Energy gap
- RhSe2: 0.6 eV
- RhMo: 0 eV
- Ta3Rh: 0 eV
- CuRhO2: 1.9 eV
- GdRh3B: 0 eV
- RhAsSb: 0.4 eV